compound	unit cell (experimental)
EuTmCuTe3 (Cmcm, orthorhombic KZrCuS3 type, Cmcm setting, 293 K)	a = 4.305 Å, b = 14.302 Å, c = 11.168 Å
Ba3Lu3.997Bi0.003O9 (R3)	a = 5.99 Å, c = 24.786 Å
Pr2SnS5 (Pbam, 293 K)	a = 7.819 Å, b = 11.214 Å, c = 3.946 Å, 21.63 Å³ per atom
C6H2O2NICl2 (Pnma, 90 K)	a = 8.776 Å, b = 6.899 Å, c = 14.352 Å, 15.52 Å³ per atom
Cs2CuCl2.2Br1.8 (I4/mmm)	a = 5.274 Å, c = 16.735 Å
Nb0.8Ta0.2S2 (R3m, 3-layer polytype)	a = 3.332 Å, c = 17.89 Å
Nb1.18V0.82S5 (P21/m, 293 K)	a = 9.881 Å, b = 3.329 Å, c = 8.775 Å
Al2(FeSi)3 (P-1)	a = 4.651 Å, b = 6.326 Å, c = 7.499 Å